Experimental results

Ba2In5As5 (Pnma, 293 K) by measurement -> unit cell a = 17.46 Å, b = 4.29 Å, c = 17.96 Å, 28.0 Å³ per atom
BH5C5O4 (P21/c, 100 K) by measurement -> unit cell 10.0 Å³ per atom
H12C10Br6N4O (Fdd2, 293 K) by measurement -> unit cell a = 12.12 Å, b = 48.81 Å, c = 6.26 Å, 14.0 Å³ per atom
Ca2Sn (Pnma) by measurement -> unit cell a = 7.97 Å, b = 5.04 Å
SmCeI4 (C2/c) by measurement -> unit cell c = 7.36 Å
Co0.2Fe0.8Ge (P213, film) by measurement -> unit cell a = 4.68 Å
Zr0.9934Ba0.0066O2 (P42/nmc, nanostructure, 295 K) by measurement -> unit cell a = 3.59 Å, c = 5.19 Å
LiNiPO4 (Pnma, olivine, orthorhombic Pnma, Pnma setting) by measurement -> unit cell a = 10.02 Å